Band gap
- CeNi9Si4: 0 eV
- Ni3B: 0 eV
- LaNiC2: 0 eV
- Nb4NiSi: 0 eV
- YbNi2B2C: 0 eV
- DyNiSb: 0.13 eV
- LaNi3Cu2: 0 eV
- Ni3Se4: 0 eV
- NiS: 0.15 eV
- CeAl4Ni: 0 eV